The band gap of Gd₂SnSe₅ (1.7 eV) is narrower than that of gadolinium ferrite (2.21 eV).